NbS3 (P21/m)
Band-gap energy: 0.38 eV

Nb0.1Ti0.9
Band-gap energy: 0 eV

Nb3Ga
Band-gap energy: 0 eV

SrNb2V2O11
Band-gap energy: 2.01 eV